Some typical values of the band-gap energy are 1.8 eV for EuSe, 1.88 eV for KEuPSe4, 4.3 eV for Eu2O3 and 0 eV for EuNi2P4.